| formula | value [at.% Be], experimental |
|---|---|
| AlNi (Pm-3m, polycrystal): Highest Be content at which NiAl stayed a single-phase B2 solid solution by X-ray diffraction, with Be added in place of Al (not Ni) as Ni50Al(50-x)Be(x), after annealing at 1200 degC. This is a lower bound on the solubility; the next alloy, with 10 at.% Be, held a little NiBe | 7.5 |